compound	unit cell (experimental)
FeSb(PbO3)2 (Fm-3m, powder, 300 K)	a = 7.98 Å
Be3Fe4Si3SO12 (P-43n)	a = 8.23 Å, 12.1 Å³ per atom
SrAl2Si2O8 (P-3, powder)	c = 7.56 Å
NaH4C3BrO4 (P-1, 293 K)	11.7 Å³ per atom